For CuGaSSe, Eg = 2.08 eV. Zn0.24Ga0.76N0.76O0.24 is known to have a band gap of 2.78 eV.